formula, source, electron–phonon coupling constant
"NbRuB (Pmma, by McMillan's formula from the critical temperature)", measured, 0.54
"LaPtSi (I41md, polycrystal, McMillan)", measured, 0.56
"Zr2Co (I4/mcm, polycrystal, McMillan)", measured, 0.7
"V0.2Nb0.8 (Im-3m, McMillan)", measured, 0.69
"ZrInPd2 (Fm-3m, polycrystal, McMillan)", measured, 0.56
"Ta0.3Hf0.7 (Im-3m, McMillan)", measured, 0.79
"BaPt4Ge12 (Im-3, polycrystal, McMillan)", measured, 0.7
"Pb1.6Bi0.4Pd (I4/mcm, McMillan)", measured, 0.65